Bandgap
- Cu₂V₂O₇: 2.2 eV
- CuNb₂O₆: 1.9 eV
- CuRh₂S₄: 0 eV
- LaCuOTe: 2.31 eV
- CuAlS₂: 3.5 eV
- Ba₂Cd₂Cu₂S₅: 2.21 eV